The band gap is 2.85 eV for Bi₂O₃ (α), 1.65 eV for CuBiS₂, 0.1 eV for YPdBi, 1.4 eV for AgBi(PSe₃)₂, 3.04 eV for NaBi₃O₄Cl₂, 2.1 eV for CsSnBr2.01Cl0.99, 1.88 eV for Cs₂PtBr₆, 2.53 eV for CsPbBr1.8Cl1.2, 1.38 eV for Cs₂TiI₂Br₄ and 5.3 eV for LaBr₃.